copper gallium ditelluride (CuGaTe2)
Bandgap: 1.23 eV

Zn0.5Mg0.5Ga2O4
Bandgap: 4.75 eV

Ga2Se1.2Te1.8
Bandgap: 1.3 eV

GaAs0.6P0.4
Bandgap: 1.91 eV

CuAlGaO4
Bandgap: 1.87 eV

Ga0.878In0.122As0.113Sb0.887
Bandgap: 0.58 eV

In0.7Ga0.3As
Bandgap: 0.58 eV

gallium orthophosphate
Bandgap: 7.1 eV

Ba4Ga4SnSe12
Bandgap: 2.16 eV

Ga5V2
Bandgap: 0 eV